gadolinium oxyorthosilicate
Band gap: 5.95 eV

CoNb₄Si
Band gap: 0 eV

manganese monosilicide
Band gap: 0 eV

CePtSi₂
Band gap: 0 eV

SiSn₂S₄
Band gap: 2.0 eV

Na₈Si₄₆
Band gap: 0 eV

BaMg₃SiN₄
Band gap: 4.0 eV

Mn₄Si₇
Band gap: 0.6 eV

Ba₃SiSe₅
Band gap: 2.58 eV

ScRuSi
Band gap: 0 eV